AsI3(S8)3 is a semiconductor whose forbidden gap is 2.31 eV.

In0.99Ga0.01As is a narrow-gap material with a forbidden gap of 0.41 eV.

AsI3 exhibits a forbidden gap of around 2.08 eV.

For KTiAsO5, the forbidden gap is around 3.29 eV.

K7TaAs4 possesses a forbidden gap of 1.8 eV.

InAs is a narrow-gap material. Its forbidden gap is 0.36 eV.